Bi7O5F11 is characterized by a forbidden gap of 4.05 eV. Sr2F2Bi0.667S2 has a 1.85 eV forbidden gap. Bi2Pd(SeO3)4 is a semiconductor with a forbidden gap of 2.06 eV. Going from LaOBiS2 to Bi2Fe4O9, the forbidden gap rises from 1.0 eV to 2.1 eV. Hg3Bi2S2Cl8 has a forbidden gap of approximately 3.26 eV. Bi2ClIO2 is characterized by a forbidden gap of 1.86 eV. KBi3S5 has a forbidden gap of 1.26 eV. It takes 0.2 eV to lift an electron across the forbidden gap of Bi2Te1.6S1.4. It takes around 3.0 eV to lift an electron across the forbidden gap of LiBi4Nb3O14.